For AgInTe2, the band gap is 0.96 eV. FeAgO2's band gap is around 1.82 eV. Cu0.88Ag0.1InTe2 is characterized by a band gap of 0.96 eV. The accepted value for the band gap of Ag2CdSiS4 is around 2.56 eV. Take the band gap of Ag3PS4 to be about 2.43 eV. E_g(RbAgSe4) = 1.58 eV.